It takes approximately 1.0 eV to lift an electron across the band gap of iridium(IV) selenide (IrSe2). The conduction band of thallium gallium diselenide lies 1.93 eV above its valence band. Calcium selenide's band gap is 3.85 eV. AgAsSe2 has a 0.9 eV band gap. Tl4SnSe4 (E_g = 1.5 eV) is a semiconductor. The band gap of tantalum triselenide is 0 eV, as it is metallic. Hg0.85Mn0.15Se's band gap is 0.41 eV. For AgFeSe2, the band gap is approximately 0.23 eV. SnS1.62Se0.38 exhibits a band gap of 1.79 eV. Al0.66In1.34Se3 is a semiconductor whose band gap is 2.2 eV.